For dimagnesium germanide, $E_g$ = 0.54 eV.

Mg0.457Mn0.543SiN2 is known to have a band gap of 3.6 eV.

MgY₂S₄ is characterized by a band gap of 2.38 eV.

MgCu₂O₃ is characterized by a band gap of around 1.0 eV.